How wide is the band gap in RuAs2? It's 0.8 eV. What is the band gap of Ba2Ti2Fe2As4O? It has none, as it is a metal. Pb14As6S23 exhibits a band gap of approximately 1.38 eV. How wide is the band gap in AsP? It's around 0.23 eV.